Experiments find that Bi2S3 (Pnma, load 0.98 N) has a Vickers hardness of 2.12 GPa.
Experiments find that SrDyCuS3 (Pnma, polycrystal) has a Vickers hardness of 2.7 GPa.
Experiments find that Bi2S3 (Pnma, load 0.98 N) has a Vickers hardness of 0.66 GPa.
Experiment gives Ta0.9854Re0.0146 (Im-3m) a Vickers hardness of 1.38 GPa.
Experiment gives PtSn0.85Sb0.12Bi0.035 (P63/mmc, load 0.245 N) a Vickers hardness of 5.87 GPa.
Experiment gives NbB (Cmcm, load 0.49 N) a Vickers hardness of 21.5 GPa.
Experiments find that CrSi2 (P6222, (1-100) face) has a Vickers hardness of 11.2 GPa.
Experiments find that Nb (Im-3m, load 0.49 N) has a Vickers hardness of 0.765 GPa.
Experiments find that Nb0.5Hf0.5B2 (P6/mmm, 97.4% dense, load 3 N) has a Vickers hardness of 18.47 GPa.
Experiment gives Ti0.5Hf0.5C (Fm-3m) a Vickers hardness of 27.1 GPa.
Experiment gives HfN (Fm-3m) a Vickers hardness of 17 GPa.
Experiments find that Ti0.988Pt1.012 (Pmma, load 98.07 N) has a Vickers hardness of 2.47 GPa.
Experiments find that Ca1.013Fe1.957Al0.015Cr0.011Ti0.004Mg0.003O4 (Pnma, load 0.49 N) has a Vickers hardness of 6.42 GPa.
Experiment gives ErMn2Si2 (I4/mmm, (001) face) a Vickers hardness of 5 GPa.
Experiment gives Pt0.909Rh0.091 (Fm-3m, load 9.81 N) a Vickers hardness of 0.765 GPa.
Experiments find that Pt0.811Ru0.189 (Fm-3m, load 9.81 N) has a Vickers hardness of 1.94 GPa.